Cd0.9432Zn0.0568Te
Band gap: 1.55 eV

Li4CdGe2S7
Band gap: 3.6 eV

Cd5Te4Se
Band gap: 1.43 eV

Cd0.5Ca0.5O
Band gap: 2.83 eV

Rb2Au2Cd2S4
Band gap: 2.81 eV

CdSnP2
Band gap: 1.17 eV